Measured properties

When CePd2Ge2 (I4/mmm, by magnetic susceptibility and heat capacity, on a single crystal) is measured, the Néel temperature is 5.1 K. Researchers measured Ge2Ni2Tb (I4/mmm, of the Tb moments, for Tb) and found that its Néel temperature is 16.7 K. Researchers measured Nd2MgGe2 (P4/mbm) and found that its Néel temperature is 14 K. Researchers measured EuCd2P2 (P-3m1, from the magnetisation, on single crystals) and found that its Néel temperature is 11 K. Researchers measured NpPt (Cmcm) and found that its Néel temperature is 27 K. Researchers measured TbB4 (P4/mbm, by neutron diffraction and bulk measurements) and found that its Néel temperature is 44 K. When Er2BaNiO5 (Immm, from the heat capacity, on a polycrystal) is measured, the Néel temperature is 32 K. When GePdU (Pnma, becoming ferromagnetic below 28 K) is measured, the Néel temperature is 50 K. When MnInPd2 (Fm-3m, on a chemically ordered alloy) is measured, the Néel temperature is 142 K. When EuNi5P3 (Cmcm, of the Eu moments, for Eu) is measured, the Néel temperature is 7.5 K. Researchers measured Cd2Os2O7 (Fd-3m, by magnetic susceptibility, on a polycrystal) and found that its Néel temperature is 227 K. When CaMn2O4 (Pbcm) is measured, the Néel temperature is 217 K.